| composition | unit cell, lab-measured |
|---|---|
| Na2Cu3O(SO4)3 (C2/c, powder, monoclinic, 2 K) | a = 17.214 Å, b = 9.373 Å, c = 14.37 Å |
| Nb4GaSe8 (F-43m, powder, 300 K) | a = 10.42 Å |
| TaN (P-6m2) | a = 2.938 Å, c = 2.883 Å, 10.78 Å³ per atom |
| Cu3Sb0.6Sn0.4S4 (I-42m) | a = 5.381 Å, c = 10.736 Å |
| Gd2Mo2O7 (Fd-3m, powder, cubic pyrochlore, 300 K) | a = 10.366 Å |
| Li5ReO6 (C2/m) | 8.70 Å³ per atom |
| K2TiSi3O9 (P63/m) | a = 6.774 Å, c = 9.922 Å, 13.14 Å³ per atom |
| CsMo3O9 (C2/m) | 15.06 Å³ per atom |
| KCaCO3F (P-6m2) | a = 5.097 Å, c = 4.455 Å |
| YSi3Ni (Cmmm) | a = 3.93 Å, b = 21.021 Å, c = 3.96 Å |
| Ti2.115Ni2Sn0.885 (P42/mnm) | a = 6.814 Å, c = 6.423 Å |
| RbMnCuS2 (I4/mmm) | a = 4 Å |
| PtPb4 (P4/nbm, powder) | a = 6.666 Å, c = 5.978 Å |
| Cr1.45Ga0.55O3 (R-3c, corundum (rhombohedral), hexagonal setting, 300 K) | a = 4.955 Å, c = 13.572 Å |
| LiTaO3 (R3c, powder, 298 K) | a = 5.15 Å, c = 13.756 Å |
| Al2ZnO4 (Fd-3m, powder) | a = 8.082 Å |
| Cu0.88Ag0.1InTe2 (I-42d) | a = 6.216 Å, c = 12.453 Å |
| NdCoO3 (Pm-3m) | a = 3.77 Å, 10.72 Å³ per atom |
| PbMo0.99W0.01O4 (I41/a) | a = 5.433 Å, c = 12.098 Å |
| Ca0.9988Sr0.0012CO3 (Pnma) | c = 7.969 Å |
| CsAsH2O4 (Fdd2) | a = 11.103 Å, b = 11.516 Å, c = 7.87 Å, 15.72 Å³ per atom |
| LiMgSb (F-43m, powder, cubic MgAgAs type (C1b, half-Heusler)) | a = 6.628 Å |
| LaCrO3 (Pnma, 298 K) | a = 5.476 Å, b = 7.758 Å, c = 5.513 Å, 11.71 Å³ per atom |
| Hf (P63/mmc, hcp (alpha), 300 K) | a = 3.197 Å |
| UFeO4 (Pbcn) | a = 4.888 Å, b = 11.937 Å, c = 5.11 Å, 12.42 Å³ per atom |
| Mg2Au (Pnma) | a = 6.114 Å, b = 4.52 Å, c = 8.256 Å, 19.01 Å³ per atom |
| CrFeAs (P-62m) | a = 6.096 Å, c = 3.651 Å |
| CsHO (P212121, powder, 23 K) | a = 4.312 Å, b = 11.514 Å, c = 4.462 Å |
| Mg2Ni0.9Co0.1 (P6222) | a = 5.21 Å, c = 13.251 Å |
| MgAl2O4 (Cmcm) | a = 2.798 Å, b = 9.253 Å, c = 9.446 Å |
| RbV3Se2O12 (P63, 293 K) | a = 7.136 Å, c = 11.469 Å, 14.05 Å³ per atom |
| Sr2NdTaO6 (P21/c) | 14.67 Å³ per atom |